Cu0.68Ga0.64Ge0.35S2 is a semiconductor whose band gap is 2.3 eV.

ZrNi2Ga is a metal, with no band gap.